| Compound | Bandgap (eV) |
|---|---|
| As0.41P0.59 | 0.19 |
| lead selenohypodiphosphate | 1.88 |
| Eu3InP3 | 0.5 |
| Pb9Sb22S42 | 1.48 |
| potassium lead chloride (KPb2Cl5) | 4.79 |
| lead (Pb) | 0 |